The band gap is 2.4 eV for Y6Si2.5S14, 2.5 eV for Ba3GeTeS4, 1.3 eV for CeErS3, 1.0 eV for LaOBiS2, 3.2 eV for barium copper sulfur fluoride (BaCuSF), 2.06 eV for Cu3PS3Se, 2.2 eV for tin(IV) sulfide, 1.23 eV for KBiS2 (alloy), 1.03 eV for Ba3Fe2O5Cu2S2 and 0.14 eV for tantalum trisulfide (TaS3).